Laboratory data

In the laboratory, InGeTe3 (R-3, polycrystal) shows a mean speed of sound of 1.9 km/s.